Band gap
- Li2TiTeO6: 3.67 eV
- Sr2CaTeO6: 3.75 eV